BaCu₁₃ is a metal (Eg = 0 eV).

CuIn2Se3.5 is a semiconductor. Its band gap is 1.22 eV.

ZnCu1.6Ag0.4SnSe4's band gap is 0.95 eV.

The conduction band of Na₂CuSbS₃ lies approximately 1.8 eV above its valence band.